CsTaN2 possesses an energy gap of around 2.2 eV.

It takes 2.8 eV to lift an electron across the energy gap of Mg3N2.

How wide is the energy gap in ThNF? It's 3.0 eV.

How wide is the energy gap in ZnGa2GeN4? It's 3.02 eV.

How wide is the energy gap in Zn2NCl? It's 3.21 eV.

Ti2AlN has an energy gap of 0 eV. It is a metal.